Bandgap
- Na₂ZnGe₂S₆: 3.25 eV
- Cu2Sn0.5Si0.5S3: 1.4 eV